PdAuScAl is metallic, so its gap is 0 eV.

Pd0.5Co0.5 is a metallic conductor, and has no gap.

FePd₃ is a metal, with no gap.

Pd₅P₂ is a metal, with no gap.

UPd₂In has no gap: it is a metal.

Take the gap of Tl₄PbTe₃ to be approximately 0.19 eV.